Antimony(III) selenide exhibits a band gap of approximately 1.2 eV. Sr(SbO3)2 has a band gap of 5.0 eV. The valence and conduction bands of zinc antimonate are separated by approximately 3.38 eV. Take the band gap of Mn(SbO2)2 to be 2.65 eV.